Experimental results

As measured, BaAg6O4 (Pnna) is found to have a unit cell of a = 6.63 Å, b = 12.7 Å, c = 9.09 Å, 17.40 Å³ per atom.

C9H3Cl2NO2S (C2/c, 120 K) was studied experimentally, and its unit cell equals b = 5.891 Å.

As measured, Er6Zn23 (Fm-3m) is found to have a unit cell of a = 12.63 Å, 17.37 Å³ per atom.

CsHgC3S3N3 (P21/c) was studied experimentally, and its unit cell equals 22.39 Å³ per atom.

As measured, Bi2O3 (P-4b2) is found to have a unit cell of a = 7.74 Å, c = 5.63 Å, 16.86 Å³ per atom.

Be (P63/mmc) was studied experimentally, and its unit cell equals a = 2.287 Å, c = 3.583 Å, 8.11 Å³ per atom.

As measured, Ca(ZnN)2 (P-3m1, powder) is found to have a unit cell of a = 3.464 Å, c = 6.01 Å.

As measured, NaPO3 (P21/c) is found to have a unit cell of 13.00 Å³ per atom.

As measured, CoB3W3 (Cmcm) is found to have a unit cell of a = 3.173 Å, b = 8.422 Å, c = 10.728 Å, 10.24 Å³ per atom.

As measured, NbMnP (Pnma, orthorhombic Pnma, Pnma setting, 9 K) is found to have a unit cell of a = 6.166 Å, b = 3.533 Å, c = 7.22 Å.

As measured, NpB3O8 (Pca21, 100 K) is found to have a unit cell of a = 11.872 Å, b = 9.196 Å, c = 5.62 Å, 12.78 Å³ per atom.

As measured, Ce2Ni17Si9 (I4/mcm) is found to have a unit cell of a = 7.857 Å, c = 11.503 Å.

PuPt2In7 (I4/mmm, body-centred tetragonal, CePt2In7 type, 300 K) was studied experimentally, and its unit cell equals a = 4.558 Å, c = 21.362 Å.

Fe0.96Co0.04Si (P213, doped, cubic B20, 300 K) was studied experimentally, and its unit cell equals a = 4.484 Å.

As measured, Li6PS5I (F-43m, powder, cubic argyrodite, 300 K) is found to have a unit cell of a = 10.145 Å.

As measured, Tl2Mo6Se6 (P63/m, hexagonal quasi-1D chain structure) is found to have a unit cell of a = 8.934 Å, c = 4.494 Å.

As measured, Ti3Au (Pm-3n) is found to have a unit cell of a = 5.096 Å, 16.54 Å³ per atom.

As measured, Zn2NBr (Pna21) is found to have a unit cell of a = 6.215 Å.

Sn3Ru2 (P-4c2) was studied experimentally, and its unit cell equals a = 6.172 Å, c = 9.915 Å, 18.88 Å³ per atom.

ScFeGe (P-62m, powder, hexagonal Fe2P-type, 2 K) was studied experimentally, and its unit cell equals a = 6.532 Å.

As measured, Gd3Co3Ga (Cmcm) is found to have a unit cell of a = 4.119 Å, b = 10.08 Å, c = 13.14 Å.

TaSe2 (P-3m1, powder, 3 K) was studied experimentally, and its unit cell equals a = 3.47 Å, c = 6.256 Å.

Al1.994Fe0.006SiO5 (Pnma) was studied experimentally, and its unit cell equals a = 7.672 Å.

LiCoO2 (R-3m, powder, layered rhombohedral, hexagonal setting) was studied experimentally, and its unit cell equals a = 2.816 Å, c = 14.053 Å.